{"formula": "ZnTe (F-43m): Slope dEg/dx of the measured band gap of zinc-blende Zn1-xMgxTe with the fraction x of Zn replaced by Mg, from a linear fit over x = 0 to 0.48; positive means Mg widens the gap", "source": "lab-measured", "value [eV per unit Mg fraction x]": 0.8}